The conduction band of CsZnAgS2 lies 2.12 eV above its valence band. LaZn11 has a band gap of 0 eV. It is a metal. The accepted value for the band gap of Ba2ZnTeO6 is around 3.52 eV. Take the band gap of zinc metatitanate (ZnTiO3) to be approximately 3.1 eV. Another example is Cu1.92Zn0.98Ge0.18Si0.85Se4, with a band gap of approximately 1.95 eV. UIr2Zn20 is a metallic conductor, and has no band gap. Consider CeZn3P3, which has a band gap of about 0.37 eV. Another example is zinc manganese oxide, with a band gap of around 1.7 eV. Cu2ZnSn0.3Ge0.7S4 possesses a band gap of 1.98 eV. YZnAsO is a semiconductor whose band gap is 1.9 eV.